ZrSiO4 (I41/amd, zircon, 296 K) by measurement -> unit cell a = 6.606 Å, c = 5.982 Å
SrRuO3 (Pnma, powder) by measurement -> unit cell a = 5.535 Å, b = 7.85 Å, c = 5.571 Å
Cs2HgPdCl6 (I4/mmm) by measurement -> unit cell a = 7.432 Å, c = 10.874 Å, 30.03 Å³ per atom
CsHIF7 (P-1, 120 K) by measurement -> unit cell a = 5.303 Å, b = 8.163 Å, c = 8.437 Å
La3In4Ge (I4/mcm) by measurement -> unit cell a = 8.517 Å, c = 11.902 Å
Nb2Al3Ru (P63/mmc) by measurement -> unit cell a = 5.107 Å, c = 8.329 Å
CaMgC2O6 (R-3, 297 K) by measurement -> unit cell a = 4.807 Å, c = 16.002 Å, 10.67 Å³ per atom
GaH5C5I3N (P-1, 123 K) by measurement -> unit cell 18.78 Å³ per atom
In6WO12 (R-3) by measurement -> unit cell a = 9.472 Å, c = 8.939 Å, 12.19 Å³ per atom
Cs2NaVO4 (P21/m) by measurement -> unit cell a = 8.399 Å, b = 6.247 Å, c = 6.148 Å
C4H3BrN2 (P21/c, 193 K) by measurement -> unit cell a = 6.137 Å
Lu2Se3 (Fddd) by measurement -> unit cell c = 23.877 Å
C19H15NO6S4 (P-1, 300 K) by measurement -> unit cell a = 8.796 Å, b = 9.291 Å, c = 13.986 Å
W (Im-3m) by measurement -> unit cell a = 3.155 Å, 15.70 Å³ per atom
SrTl2 (P63/mmc) by measurement -> unit cell a = 5.074 Å, c = 8.217 Å, 30.53 Å³ per atom
Sn2Pd (I41/acd, tetragonal) by measurement -> unit cell a = 6.492 Å, c = 24.363 Å
Na3PS2O2 (Pbca) by measurement -> unit cell a = 5.865 Å, b = 17.536 Å, c = 11.304 Å, 18.17 Å³ per atom
HC2I (P-1, 223 K) by measurement -> unit cell 18.49 Å³ per atom
Bi2O3 (Pn-3m) by measurement -> unit cell a = 5.45 Å, 16.19 Å³ per atom
TaP (I41md, non-centrosymmetric tetragonal, 300 K) by measurement -> unit cell c = 11.33 Å
CdP2O6 (C2/c, 296 K) by measurement -> unit cell 13.41 Å³ per atom
K3BiTe3 (P213) by measurement -> unit cell a = 10.369 Å, 39.82 Å³ per atom
Ba3Sc2Cu2S2O5 (I4/mmm, powder) by measurement -> unit cell a = 4.145 Å, c = 27.124 Å
K3CrO8 (I-42m, powder) by measurement -> unit cell c = 7.631 Å
CeCo2P2 (I4/mmm, powder, 300 K) by measurement -> unit cell a = 3.893 Å
Nd2TiO5 (Pnma) by measurement -> unit cell a = 10.72 Å, b = 3.84 Å, c = 11.361 Å, 14.61 Å³ per atom
CsPrS2O8 (Pnna) by measurement -> unit cell a = 9.497 Å, b = 14.106 Å, c = 5.457 Å, 15.23 Å³ per atom
V4GaS8 (F-43m) by measurement -> unit cell a = 9.661 Å, 17.34 Å³ per atom
BaNi2P2O8 (R-3, 173 K) by measurement -> unit cell a = 4.811 Å, c = 23.302 Å, 11.98 Å³ per atom
Gd(MnGe)2 (I4/mmm, polycrystal, 295 K) by measurement -> unit cell a = 4.026 Å, c = 10.881 Å
ZnS0.2Se0.8 (F-43m) by measurement -> unit cell a = 5.634 Å
GaHO2 (Pnma) by measurement -> unit cell a = 9.779 Å, b = 2.966 Å, c = 4.516 Å, 8.19 Å³ per atom